The band gap of Pb₃Yb is 0 eV, as it is metallic.

Pb0.97Ge0.03Se's band gap is approximately 0.25 eV.